Ti0.9532V0.0468O2 has a band gap of 3.12 eV. Ferric titanate and Gd2TiZnO6 have band gaps of 2.2 and 3.8 eV, respectively. Bi0.5Na0.5TiO3 is a wide-gap material with a band gap of around 3.3 eV. Ni0.3333TiS2 is a metallic conductor, and has no band gap. Barium titanium trisulfide (BaTiS3) has a 0.3 eV band gap.